CePdAl3 is a metal, with no gap.

CeRu4As12 exhibits a gap of around 0.1 eV.

For Ce2Zn17, the gap is zero.

Ce3Al has a gap of 0 eV. It is a metal.

The valence and conduction bands of Ce2Te3 are separated by 1.2 eV.

The gap of CeS is 0 eV, as it is metallic.

The gap in Ce3Br(SiS4)2 amounts to approximately 2.82 eV.

For CeSbSe2O, the gap is 0.6 eV.

CeMg3 has no gap: it is a metal.

CeC2 has no gap: it is a metal.